The accepted value for the energy gap of disilver telluride (Ag2Te) is 0.06 eV.

Take the energy gap of K6CdTe4 to be 2.51 eV.